SrTiO3 (Pm-3m, film): Apparent Arrhenius activation energy (positive barrier, ±0.04 eV) of tracer diffusion of hydride ions on the oxygen sites of SrTiO3-xHx, with x about 0.35 (estimated from the CaH2 treatment time) by measurement -> value 0.45 eV